Table 3. Gap of some solids
Material	Eg (eV)
Eu(CdP)2	1.23
TlDyP2Se6	2.03
In(PO3)3	5.6
BaNi2P2	0
KAgPSe3	2.39
AlP	2.45